Table 6. Energy gap of some solids
Material	$E_g$ (eV)
aluminium arsenide (AlAs)	2.16
NaAsSe₂	1.87
cadmium germanium diarsenide	0.53
Cs₂SnAs₂Se₉	1.45
RbFe₂As₂	0
As0.7P0.3	0.28